Some typical values of the gap are 3.29 eV for KTiAsO5, 2.4 eV for BiZn2VO6, 0 eV for BaO3Os, 0.08 eV for Cd2Os2O7, 7.0 eV for KH2PO4, 3.8 eV for La2Ti2O7, 0.62 eV for Sr2IrO4, 3.8 eV for Pr2O3, 3.29 eV for HoCrO3 and 3.06 eV for Ti0.96Cu0.04O2.